BaZr0.9999Bi0.0001O3 ($E_g$ = 4.9 eV) is a wide-gap material. BaMg3SiN4 has a wider band gap (4.0 eV) than Ba4Hf1.056Zr2.944S12 (1.88 eV). BaZr0.84Fe0.16O3 ($E_g$ = 3.0 eV) is a semiconductor.